The band gap in Ba0.5Sr0.5Nb2O6 amounts to about 3.4 eV.

Sr₂MgSi₂O₇ has a band gap of 7.0 eV.

SrCdGeSe₄ has a 1.9 eV band gap.

Consider SrNdCuS₃, which has a band gap of approximately 1.94 eV.